Take the band gap of bismuth monoiodide (BiI) to be 0.14 eV.

The band gap of uranium dibismuthide is 0 eV, as it is metallic.

The conduction band of silver bismuth tetraiodide (AgBiI₄) lies approximately 1.72 eV above its valence band.

BaZr0.9999Bi0.0001O3 has a band gap of around 4.9 eV.

AgBi(PSe₃)₂ and bismuth orthotantalate (BiTaO₄) have band gaps of 1.4 and 2.7 eV, respectively.